Experiments find that Fe2O3 (Pna21) has a formation enthalpy of -797.9 kJ/mol.
Experiments find that GeO2 (P3121, 298 K) has a formation enthalpy of -550 kJ/mol.
Experiments find that Y3Al5O12 (Ia-3d, 298 K) has a formation enthalpy of -7177 kJ/mol.
Experiments find that MnTe2 (Pa-3, at 298 K, from electromotive forces at 300–450 K) has a formation enthalpy of -125 kJ/mol.
Experiments find that Bi2S3 (Pnma, 298 K) has a formation enthalpy of -143.1 kJ/mol.
Experiment gives LiF (Fm-3m, 298 K) a formation enthalpy of -616.9 kJ/mol.
Experiments find that CeAl (Cmcm, give or take 0.031, at 300 K, by direct isoperibol calorimetry) has a formation enthalpy of -92 kJ/mol.
Experiment gives Na2WO4 (Fd-3m) a formation enthalpy of -1545 kJ/mol.
Experiment gives Cs2UO4 (I4/mmm, 298.15 K) a formation enthalpy of -1931 kJ/mol.
Experiments find that BaSiF6 (R-3m) has a formation enthalpy of -2952 kJ/mol.
Experiments find that Al3Zr2 (Fdd2, orthorhombic Al3Zr2 type (oF40), 298 K) has a formation enthalpy of -298 kJ/mol.
Experiment gives Rb2TeCl6 (Fm-3m, powder, 298 K) a formation enthalpy of -1231 kJ/mol.
Experiment gives La4Pb3 (I-43d, 300 K) a formation enthalpy of -489.1 kJ/mol.
Experiments find that CuZn (Pm-3m) has a formation enthalpy of -23.9 kJ/mol.
Experiment gives MoCl5 (C2/m, at 298.15 K) a formation enthalpy of -527 kJ/mol.
Experiment gives CoZr2 (I4/mcm, 298 K) a formation enthalpy of -79.19 kJ/mol.
Experiments find that NiTe6O13 (R-3, at 298 K, by acid-solution calorimetry) has a formation enthalpy of -2198 kJ/mol.
Experiments find that GeBi6Te10 (R-3m, powder, 298 K) has a formation enthalpy of -312.8 kJ/mol.
Experiment gives FeCr2S4 (Fd-3m, at 298 K, by galvanic cell measurements) a formation enthalpy of -488 kJ/mol.
Experiments find that Yb2Sn2O7 (Fd-3m) has a formation enthalpy of -3008 kJ/mol.
Experiment gives LiNbO3 (R3c, powder, rhombohedral, 298 K) a formation enthalpy of -1342 kJ/mol.
Experiments find that PbSe (Fm-3m, powder) has a formation enthalpy of -99.26 kJ/mol.
Experiment gives TmPO4 (I41/amd, powder, 298.15 K) a formation enthalpy of -1965 kJ/mol.
Experiment gives PuGa2 (P6/mmm) a formation enthalpy of -189.9 kJ/mol.
Experiments find that ThSi2 (I41/amd, 298 K) has a formation enthalpy of -166.8 kJ/mol.
Experiments find that YAl2 (Fd-3m, give or take 0.026, at 298 K, by high-temperature Calvet calorimetry) has a formation enthalpy of -160 kJ/mol.
Experiment gives PbO2 (P42/mnm, 298 K) a formation enthalpy of -274 kJ/mol.
Experiments find that SrPbO3 (Pnma, powder, 298.15 K) has a formation enthalpy of -949.4 kJ/mol.
Experiments find that Tl2O3 (Ia-3, 298 K) has a formation enthalpy of -390 kJ/mol.
Experiments find that NbSi2 (P6222, give or take 0.017, at 298 K) has a formation enthalpy of -161 kJ/mol.
Experiments find that C11H8O2 (P21/c, 298.15 K) has a formation enthalpy of -333.5 kJ/mol.
Experiment gives NiBi (P63/mmc, at 298 K, by solution calorimetry) a formation enthalpy of -7.41 kJ/mol.